SiSbTe3 is a semiconductor with a band gap of approximately 0.6 eV.

Another example is Ge38Sb8I8, with a band gap of about 1.16 eV.

PtSbS is a metal (E_g = 0 eV).

Another example is RhAsSb, with a band gap of 0.4 eV.